Experimental results

[lab-measured] NiO (R-3m, film): Slope of the optical band gap of NiO(111) films with tensile out-of-plane strain along cubic [111] (hexagonal [0001]); negative means the gap narrows as the lattice stretches. The nearly uniaxial strain was set by growth temperature and combines biaxial compression with defect-induced expansion: value = -0.07 eV per % strain